Reported measurements

- ZrCoSb (F-43m, ceramic, half-Heusler): transverse speed of sound (measured) 3.144 km/s
- BeAl2O4 (Pnma): transverse speed of sound (measured) 6.56 km/s
- TiC0.97 (Fm-3m, 98.7% dense, 296 K): transverse speed of sound (measured) 6.264 km/s
- NaCl (Fm-3m, 295 K): transverse speed of sound (measured) 2.607 km/s
- Sc2O3 (Ia-3, polycrystal, 99.8% dense): transverse speed of sound (measured) 4.801 km/s
- AgInTe2 (I-42d, at room temperature, by ultrasonic pulse-echo, on a polycrystal): transverse speed of sound (measured) 1.5 km/s
- AgInTe2 (I-42d, polycrystal, 295 K): transverse speed of sound (measured) 1.504 km/s
- ZnSnSb2 (I-42d, polycrystal, 295 K): transverse speed of sound (measured) 2.302 km/s
- SrAgSb (P63/mmc, polycrystal, 295 K): transverse speed of sound (measured) 2.236 km/s
- Cu2Ga0.1Ge0.9Se3 (Imm2, 295 K): transverse speed of sound (measured) 1.98 km/s
- B4C (R-3m, polycrystal): transverse speed of sound (measured) 8.9 km/s
- LuNi0.88Co0.12Sb (F-43m, 295 K): transverse speed of sound (measured) 2.548 km/s
- SrY2O4 (Pnma, polycrystal, 99% dense): transverse speed of sound (measured) 3.479 km/s
- Zn (P63/mmc, polycrystal, 295 K): transverse speed of sound (measured) 2.44 km/s
- LiBr (Fm-3m): transverse speed of sound (measured) 2.072 km/s
- Ti (P63/mmc, polycrystal, 295 K): transverse speed of sound (measured) 3.125 km/s
- Sc2O3 (Ia-3, at room temperature, by ultrasonic pulse-echo, on a polycrystal): transverse speed of sound (measured) 4.8 km/s
- NaF (Fm-3m): transverse speed of sound (measured) 3.33 km/s
- Sm (R-3m): transverse speed of sound (measured) 1.64 km/s
- YS (Fm-3m, from the elastic constants, on a single crystal): transverse speed of sound (measured) 3.18 km/s
- Cu0.8Ag0.2InTe2 (I-42d, 295 K): transverse speed of sound (measured) 1.783 km/s
- Re (P63/mmc, polycrystal): transverse speed of sound (measured) 2.89 km/s
- Al (Fm-3m, polycrystal, 295 K): transverse speed of sound (measured) 3.04 km/s
- YS (Fm-3m): transverse speed of sound (measured) 3.181 km/s